Some typical values of the band gap are 1.5 eV for CrSBr, 3.4 eV for Cr2O3, 0.5 eV for AgCrSe2 and 2.67 eV for Cs3Bi2Br6.75Cl2.25.